Laboratory data

## CuH12C3SN2O9 (P-1, 120 K)
Experimental results
unit cell: 9.24 Å³ per atom

## BaZnSbF (P4/nmm, powder)
Experimental results
unit cell: a = 4.438 Å

## Pd3Bi2S2 (I213, powder, cubic, chiral, 300 K)
Experimental results
unit cell: a = 8.31 Å

## Eu2TiO5 (Pnma)
Experimental results
unit cell: a = 10.536 Å, b = 3.777 Å, c = 11.3 Å, 14.05 Å³ per atom

## K2.64Cs0.36SiF7 (P4/mbm)
Experimental results
unit cell: a = 7.768 Å, c = 5.56 Å

## Ca5Sb3 (P63/mcm)
Experimental results
unit cell: a = 9.031 Å, c = 7.025 Å, 31.02 Å³ per atom

## C6H4B2F4O4 (P21/c, 100 K)
Experimental results
unit cell: b = 5.024 Å

## Bi2SeO2 (I4/mmm)
Experimental results
unit cell: a = 3.886 Å, c = 12.207 Å

## AgHgAsS3 (Cc)
Experimental results
unit cell: b = 11.285 Å

## Li10Sn(PS6)2 (P42/nmc, 295 K)
Experimental results
unit cell: a = 8.751 Å, c = 12.799 Å

## NaZr2ZnF11 (C2/m, 293 K)
Experimental results
unit cell: 13.96 Å³ per atom

## NbV (Im-3m)
Experimental results
unit cell: a = 3.18 Å

## C16H36S4Sn (P-421c, 293 K)
Experimental results
unit cell: a = 11.305 Å, c = 9.273 Å, 10.40 Å³ per atom

## Na2CuSi4O10 (P-1)
Experimental results
unit cell: 13.15 Å³ per atom

## GdMnSi (P4/nmm, powder)
Experimental results
unit cell: a = 4.009 Å, c = 7.183 Å

## C16H8Cl4GaI4S4Se8 (Ibam, 293 K)
Experimental results
unit cell: a = 7.339 Å, b = 35.846 Å, c = 13.576 Å

## Yb2In5Au3 (Cmc21, 293 K)
Experimental results
unit cell: a = 4.535 Å, b = 26.824 Å, c = 7.464 Å, 22.70 Å³ per atom

## Al0.18Ga0.82N (P63mc)
Experimental results
unit cell: a = 3.178 Å, c = 5.151 Å

## RbCeS2 (R-3m, powder, alpha-NaFeO2 type delafossite, 300 K)
Experimental results
unit cell: a = 4.252 Å, c = 22.914 Å

## SrRu2P2 (I4/mmm)
Experimental results
unit cell: a = 4.033 Å, c = 11.135 Å

## LaCr2Si2C (P4/mmm, polycrystal)
Experimental results
unit cell: a = 4.063 Å, c = 5.43 Å

## BaHoFeCuO5 (P4mm, powder)
Experimental results
unit cell: a = 3.875 Å, c = 7.661 Å

## FeSb(PbO3)2 (Fm-3m, powder, 300 K)
Experimental results
unit cell: a = 7.984 Å

## V (Im-3m)
Experimental results
unit cell: a = 3.029 Å, 13.89 Å³ per atom

## H3C2O2 (P21/c, 100 K)
Experimental results
unit cell: 9.49 Å³ per atom

## C20H22CuO4 (P-1, 298 K)
Experimental results
unit cell: 9.81 Å³ per atom

## LiSiBO4 (I-4)
Experimental results
unit cell: a = 4.379 Å, c = 6.778 Å, 9.29 Å³ per atom

## C6H6S6 (P21/c, 293 K)
Experimental results
unit cell: a = 8.111 Å, b = 6.146 Å, c = 10.242 Å

## Li6Hf2O7 (C2/c, powder)
Experimental results
unit cell: a = 10.416 Å, b = 5.968 Å, c = 10.159 Å

## ZnP2H14C2N6O6 (Fdd2, 298 K)
Experimental results
unit cell: a = 11.728 Å, b = 15.211 Å, c = 14.182 Å, 10.20 Å³ per atom

## C16H22Cl6F2N2Sn (P-1, 293 K)
Experimental results
unit cell: 11.93 Å³ per atom

## Ti3Ni4 (R-3)
Experimental results
unit cell: a = 11.24 Å, c = 5.077 Å, 13.23 Å³ per atom